| Crystal | Eg (eV) |
|---|---|
| Cs2SnI5.28Br0.72 | 1.29 |
| Ni3Sn | 0 |
| Cu2HgSnS4 | 0.9 |
| SnPbO3 | 2.8 |
| Li2MgSnSe4 | 2.62 |
| Na3CuSnSe4 | 2.07 |